Experimental results

composition	volume change on melting (lab-measured) [%]
Al (Fm-3m, from the melting curve's slope, on 99.999% pure metal)	6.48